Table 7. Band gap of some solids
Material	Eg (eV)
Mn₃Si	0
MnO₂ (β)	0.26
BaMn₂As₂	0.86
MnV₂O₆	1.31
MnSb₂Se₄	0.31
Mn₃P	0